formula	value (experimental) [10^5 kgf/cm2]
Pd (Fm-3m, 293 K): Young's modulus along <111> at 20 C of a single crystal of Pd alloyed with 50% Au (weight or atomic basis not stated in the abstract). This is the alloy's modulus itself, not a change from pure Pd	18.1